composition	value (lab-measured) [%]
GaAgSe2 (I-42d): Approximate relative decrease of the shear elastic constant C44 of AgGaSe2 on raising the pressure from 0 to 2.6 GPa, from the transverse acoustic phonons (positive: C44 falls)	50
Zr(Fe2Si)2 (P42/mnm, polycrystal): Relative increase of the unit-cell volume when 46% of the Si is replaced by Ge (x = 0.46 by EDX), against unsubstituted ZrFe4Si2; the volume grows nearly linearly with x	2.4
Ru (P63/mmc, surface, (100) face, hcp, 430 K): d23 expansion relative to bulk, clean short termination	2.5
Te2Pd (P-3m1): Increase in the Hall carrier concentration of PdTe2 at 2 K on raising hydrostatic pressure to 2.07 GPa (approximate, nearly linear; 1.5-1.7e22 per cm3 at the lowest pressure, 0.25 GPa)	20
Ru (P63/mmc, surface, (001) face): contraction of outermost layer spacing, clean surface (positive means contraction)	2
CaSiO3 (P-1): Ge occupancy of T3, the tetrahedral site that Ge prefers (against 15.3% on T1 and 15.4% on T2), in wollastonite with 25% of all Si replaced by Ge, grown at about 1500 K	44.2
Ru (P63/mmc, surface, (100) face, hcp, 430 K): d12 change relative to bulk spacing, clean short termination (negative = contraction)	-10
FeF2 (P42/mnm, powder, 298 K): Approximate density increase, referred to zero pressure, when rutile FeF2 transforms to the distorted-fluorite phase near 50 kbar at 25 C (positive is denser)	8